Rb2CuCl2Br2 is a semiconductor with a band gap of 1.88 eV. PuPt3 is a metal, with no band gap.